Laboratory data

compound & method & unit cell \\
\hline
VSbRu (F-43m) & experiment & a = 6.065 Å \\
C16H8Br8GaS4Se8 (C2/c, 293 K) & experiment & 19.03 Å³ per atom \\
ZrI3 (Pmmn, 293 K) & experiment & a = 6.679 Å, b = 12.594 Å, c = 7.292 Å \\
EuTiAgO4 (Pbcm) & experiment & a = 12.828 Å, b = 5.282 Å, c = 5.282 Å, 12.78 Å³ per atom \\
Sr3Ti1.8Fe0.2O7 (I4/mmm) & experiment & a = 3.896 Å, c = 20.31 Å \\
Rb2PdC2 (P-3m1, powder, 295 K) & experiment & a = 5.36 Å \\
SbH12C2N6F5 (C2/m, 295 K) & experiment & 10.76 Å³ per atom \\
KHgC3S3N3 (P21/m, 293 K) & experiment & 20.79 Å³ per atom \\
Zn0.9842Cd0.0158S (F-43m, 298 K) & experiment & a = 5.416 Å \\
RbPrSe2 (R-3m, 153 K) & experiment & a = 4.352 Å, c = 23.655 Å, 32.34 Å³ per atom \\
LaMnSbO (P4/nmm, ZrCuSiAs type, tetragonal, 300 K) & experiment & a = 4.239 Å, c = 9.555 Å \\
ScInCu2 (Fm-3m) & experiment & a = 6.362 Å, 16.09 Å³ per atom \\
Cr (Im-3m) & experiment & a = 2.88 Å \\
TmFe2B2 (I4/mmm) & experiment & a = 3.507 Å, c = 9.342 Å \\
K2MgH4 (I4/mmm) & experiment & a = 4.036 Å, c = 13.592 Å, 15.82 Å³ per atom \\
CaPH5O6 (Cc, 4 K) & experiment & 9.34 Å³ per atom \\
CeSnPd (Pnma) & experiment & a = 7.541 Å, b = 4.705 Å, c = 7.984 Å, 23.61 Å³ per atom \\
FePO4 (Pnma) & experiment & a = 9.814 Å, b = 5.789 Å, c = 4.782 Å, 11.32 Å³ per atom \\
BaEr2NiO5 (Immm, 294 K) & experiment & a = 3.747 Å, b = 5.737 Å, c = 11.283 Å, 13.47 Å³ per atom \\
NaH8C3S3N3O3 (P21, 120 K) & experiment & 11.50 Å³ per atom \\
TlBO2 (P41) & experiment & a = 7.38 Å, c = 9.35 Å, 15.91 Å³ per atom \\
NaV3O8 (P21/m) & experiment & 14.65 Å³ per atom \\
Eu3RuO7 (Cmcm, 294 K) & experiment & a = 10.693 Å, b = 7.309 Å, c = 7.411 Å, 13.16 Å³ per atom \\
CaV3O7 (Pnma, 200 K) & experiment & a = 10.426 Å, b = 10.367 Å, c = 5.291 Å, 13.00 Å³ per atom \\